composition & method & unit cell \\
\hline
Nb0.870B2 (P6/mmm, 295 K) & experiment & a = 3.105 Å, c = 3.316 Å \\
YbHg (Pm-3m) & experiment & a = 3.731 Å, 25.97 Å³ per atom \\